Reported measurements

[lab-measured] TiPt (Pmma, polycrystal): Austenite start temperature (orthorhombic B19 to cubic B2, on heating) of Ti-rich TiPt with 47 at.% Pt (3 at.% excess Ti; kind of point defect not identified), against 1040 degC listed for stoichiometric TiPt from the same studies: value = 1035 degC
[lab-measured] CsCl (Fm-3m): Temperature of the transition from the CsCl-type (Pm-3m) to the rock-salt (Fm-3m) phase in CsCl with 14 mol% RbCl (±10 °C), lowered from an onset of 471 °C on heating in pure CsCl: Rb stabilises the rock-salt phase: value = 260 degC
[lab-measured] GaFe3 (Fm-3m, polycrystal): Approximate chemical ordering temperature (B2 to D03 order, on cooling at 2 K/min) of Fe73.5Ga12.6Al13.9, a slightly Fe-poor Fe3Ga with about 52% of the Ga replaced by Al: value = 630 degC
[lab-measured] BaTiO3 (P4mm, polycrystal, 97% dense): Ferroelectric Curie temperature (tetragonal to cubic) with 20% of Ba replaced by Sr, down from 125 degC in undoped BaTiO3: value = 74 degC